CsZnErTe₃ has a band gap of 2.12 eV.

Consider CeErS₃, which has a band gap of about 1.3 eV.

Er₂Fe₃Si₅ has a band gap of 0 eV. It is a metal.

Take the band gap of ErNi0.96Sb to be 0.1 eV.